Bandgap
- Cs2SnI3.18Br2.82: 1.52 eV
- CsZr0.5W1.5O6: 3.5 eV
- CsSnBr2.01Cl0.99: 2.1 eV
- CsZnYSe₃: 2.41 eV
- CsMoO₃(IO₃): 3.1 eV
- CsPbBr₂Cl: 2.57 eV